Experimental results

[measured] EuAg0.95TeF (P4/nmm): unit cell = a = 4.325 Å, c = 9.549 Å
[measured] GaBO3 (R-3c, 100 K): unit cell = a = 4.566 Å, c = 14.176 Å, 8.53 Å³ per atom
[measured] K2Cr4O13 (Pc, 173 K): unit cell = 15.71 Å³ per atom
[measured] K2Ce(PO4)2 (P21/c, powder): unit cell = b = 10.816 Å
[measured] NiPtF6 (R-3): unit cell = a = 4.93 Å, c = 13.68 Å, 12.00 Å³ per atom
[measured] LaGa0.25Si0.75 (Cmcm): unit cell = a = 4.5 Å, b = 11.405 Å, c = 4.061 Å
[measured] RbInMo2O8 (P-3m1): unit cell = a = 5.817 Å, c = 7.623 Å, 18.62 Å³ per atom
[measured] Li3Sb (P63/mmc): unit cell = a = 4.701 Å, c = 8.309 Å, 19.88 Å³ per atom
[measured] Sm4Se3O4 (Amm2): unit cell = c = 12.638 Å
[measured] HoHg (Pm-3m): unit cell = a = 3.646 Å, 24.23 Å³ per atom
[measured] NaCoC5O2N8H3 (C2/c, 293 K): unit cell = 12.08 Å³ per atom
[measured] Al2SiO4F2 (Pnma): unit cell = a = 8.834 Å, b = 8.387 Å, c = 4.663 Å, 9.60 Å³ per atom